For zinc germanium diphosphide, the band gap is 2.2 eV. E_g(dizinc titanate) = 3.44 eV. Na2ZnGe2Se6's band gap is 2.36 eV. It takes approximately 2.05 eV to lift an electron across the band gap of RbZnAgS2. The valence and conduction bands of zinc indium selenide are separated by approximately 1.82 eV. Trizinc diphosphide (Zn3P2) possesses a band gap of 1.5 eV. The band gap of CsGdZnS3 is around 3.7 eV. What is the band gap of ZnCd3O4? It is 2.8 eV. Cu2.09Zn1.06Ge0.95Se4 is a semiconductor with a band gap of around 1.31 eV. Sr2ZnGe2O7 is known to have a band gap of about 4.31 eV.